Measured properties

compound	value (experimental) [1e-6 eV/bar]
Mg2Sn (Fm-3m): Hydrostatic pressure coefficient dEg/dP of the indirect band gap of Mg2Sn (Γ15 valence band to X3 conduction band), from resistivity below 7 kbar near room temperature; positive means the gap widens under pressure	4.75